Bi₂Ga₄O₉
Bandgap: 2.75 eV

Ga0.6In0.4Sb
Bandgap: 0.4 eV

LiGaS₂
Bandgap: 4.15 eV

CdGa₂S₄
Bandgap: 3.44 eV

Ga₂S₃
Bandgap: 2.84 eV

Cu0.88Ga0.815Ge0.17S2
Bandgap: 2.15 eV

SrGa₂Te₄
Bandgap: 0.93 eV

LaGa₂
Bandgap: 0 eV

Ga1.2In0.8O3
Bandgap: 3.82 eV

Zn0.51Mn0.49Ga2Se4
Bandgap: 2.38 eV